C (Fd-3m, 293 K) | lab-measured | unit cell a = 3.567 Å, 5.67 Å³ per atom
Tl2HgGeTe4 (I-42m, 175 K) | lab-measured | unit cell a = 8.357 Å, c = 7.068 Å, 30.85 Å³ per atom
Fe0.959Si1.920Al0.080 (P4/mmm) | lab-measured | unit cell c = 5.168 Å
Sm2Ti2S2O5 (I4/mmm) | lab-measured | unit cell a = 3.819 Å, c = 22.964 Å, 15.22 Å³ per atom
V (Im-3m) | lab-measured | unit cell a = 3.017 Å, 13.73 Å³ per atom
NaRbCr2O7 (P21/c) | lab-measured | unit cell a = 12.95 Å, b = 11.13 Å, c = 10.04 Å
Li3N (P6/mmm, hexagonal alpha-Li3N) | lab-measured | unit cell a = 3.652 Å, c = 3.87 Å
Ce3HfSb5 (P63/mcm, 295 K) | lab-measured | unit cell a = 9.477 Å
CaCuSiH2O5 (P21/c) | lab-measured | unit cell 10.56 Å³ per atom
Sr(AlH4)Cl (Pmn21, powder, orthorhombic, PbCl(ReO4) type, 300 K) | lab-measured | unit cell a = 5.23 Å, b = 9.1 Å, c = 4.32 Å
ZnCu2SnSe4 (I-42m) | lab-measured | unit cell a = 5.696 Å, c = 11.385 Å
Ba3Al2F12 (Pnnm) | lab-measured | unit cell a = 9.885 Å, b = 10.203 Å, c = 9.522 Å, 14.12 Å³ per atom